RbEr2AsS7
Bandgap: 2.42 eV

As2S3
Bandgap: 2.5 eV

ZnAs2
Bandgap: 0.92 eV

Tl3AsS4
Bandgap: 1.8 eV